Experimental results

Experiment gives Fe2CuS3 (Pnma) a unit cell of a = 6.23 Å, b = 11.12 Å, c = 6.46 Å, 18.65 Å³ per atom. Experiments find that Fe2.69GeTe2 (P63/mmc, 295 K) has a unit cell of a = 3.947 Å, c = 16.405 Å. Experiment gives LaFe1.9Ni0.1Si2 (I4/mmm) a unit cell of a = 4.054 Å, c = 10.13 Å. Experiments find that Ag2MgScF7 (Imma, powder) has a unit cell of a = 7.427 Å, b = 10.52 Å, c = 7.782 Å. Experiment gives TbNi2B2C (I4/mmm, 295 K) a unit cell of a = 3.552 Å, c = 10.435 Å. Experiment gives Na5NiO4 (Pbca) a unit cell of a = 5.94 Å, b = 17.98 Å, c = 10.22 Å, 13.64 Å³ per atom. Experiments find that H6C5N3ClO (Pnma, 293 K) has a unit cell of a = 7.636 Å, b = 6.567 Å, c = 13.746 Å, 10.77 Å³ per atom. Experiments find that C12H8ClCuNO (P-1, 293 K) has a unit cell of 10.39 Å³ per atom.